For Eu3Ag2Ge2Se8, the band gap is 2.0 eV. AgBi3S5 has a band gap of 0.6 eV. Ag5SbS4 is a semiconductor. Its band gap is about 1.6 eV. What is the band gap of ErAgGe? It has none, as it is a metal. $E_g$(silver selenite) = 3.72 eV. Ag2SrSiS4 is a semiconductor. Its band gap is 2.08 eV.